Laboratory data

| compound | unit cell, lab-measured |
|---|---|
| Nd3Pd6Sb5 (Pmmn) | a = 4.43 Å, b = 13.41 Å |
| RbGd2CuS4 (Cmcm, 153 K) | a = 4 Å, b = 13.71 Å, c = 13.81 Å, 23.7 Å³ per atom |